For Na₂Ga₂SiS₆, the bandgap is about 3.93 eV. It takes 1.41 eV to lift an electron across the bandgap of SnS0.34Se1.66.